According to lab measurements, Sr3CoNbO7 (I4/mmm) has a unit cell of a = 3.918 Å, c = 20.356 Å.

In the laboratory, LiEu3O4 (Pnma) shows a unit cell of a = 11.535 Å, b = 3.48 Å, c = 11.565 Å, 14.51 Å³ per atom.

In the laboratory, Ni2Te3O8 (C2/c, powder) shows a unit cell of a = 12.385 Å.

In the laboratory, Eu4Cl6O (P63mc) shows a unit cell of a = 9.446 Å, c = 7.161 Å, 25.15 Å³ per atom.

In the laboratory, YV4(CuO4)3 (Im-3, polycrystal) shows a unit cell of a = 7.288 Å.

In the laboratory, BaEuTi2O6 (Pm-3m, 300 K) shows a unit cell of a = 3.954 Å.

In the laboratory, K2PdC2 (P-3m1, powder, 4 K) shows a unit cell of a = 5.076 Å.

In the laboratory, CaFe2As1.825P0.175 (I4/mmm) shows a unit cell of a = 3.899 Å, c = 11.66 Å.